The band-gap energy is 2.6 eV for NaAu(IO3)4, 3.21 eV for Lu0.5Pr0.5VO4, 5.1 eV for CdSiO3, 1.1 eV for LaMnO3, 3.26 eV for Zn0.95Mg0.05O, 1.4 eV for La2Co2Se2O3, 5.6 eV for Y2O3, 2.73 eV for C22H22N2O2S2, 6.39 eV for KZn2BO3Cl2 and 2.46 eV for Ba2CoWO6.